For magnesium germanium diphosphide, $E_g$ = 2.0 eV.

The accepted value for the band gap of Ca6SiGeO2 is 0.84 eV.

The conduction band of CsSmGeSe4 lies 2.2 eV above its valence band.

Mg2Ge0.8Si0.2 is a semiconductor whose band gap is 0.71 eV.

Co2Ge3Te3 ($E_g$ = 0.77 eV) is a semiconductor.

For CuAlGeSe4, $E_g$ = 2.25 eV.

UFe2Ge2 is a metal ($E_g$ = 0 eV).

Consider Sr2GeSe4, which has a band gap of about 2.0 eV.

$E_g$(CuSm3GeS7) = 2.29 eV.

$E_g$(Y2GdSbO7) = 2.44 eV.